KSrPS4
Band gap: 3.92 eV

Sr2ZnSn2OS6
Band gap: 3.52 eV

SrPdGe3
Band gap: 0 eV

SrFBiS2
Band gap: 1.07 eV